It takes approximately 12.2 eV to lift an electron across the band gap of MgF2. How wide is the band gap in Mg2YVO6? It's 2.9 eV. Mg2Ge0.2Si0.8 exhibits a band gap of 0.79 eV. Mg2Ge0.4Si0.6 is a semiconductor. Its band gap is approximately 0.75 eV. Na2MgPb is a metallic conductor, and has no band gap. NbMg2 is a metal, with no band gap.